Band gap
- Cu3AsS3: 1.0 eV
- copper diselenide (CuSe2): 0 eV
- CuY3GeS7: 2.12 eV
- CuGa3Se5: 1.82 eV
- EuErCuSe3: 1.79 eV
- BaPrCuS3: 2.1 eV